Bandgap
- CuGe2Hf: 0 eV
- GeO2 (rutile): 4.68 eV